The band gap is 0 eV for La3Pd5Si, 0.7 eV for Mn15Si26, 6.6 eV for BaSi2O2N2, 0.26 eV for calcium magnesium silicide, 0 eV for YbCu2Si2, 0.6 eV for Mn4Si7, 0 eV for CeIrSi3, 0.75 eV for Mg2Ge0.4Si0.6, 0 eV for CaGaSi and 8.7 eV for magnesium orthosilicate.